{"formula": "CuWO4 (P-1): Pressure slope of the mean axial (long, Jahn-Teller-elongated) Cu-O bond length in triclinic CuWO4, below the transition near 10 GPa; negative means the bonds shorten under compression", "source": "lab-measured", "value [A/GPa]": -0.016}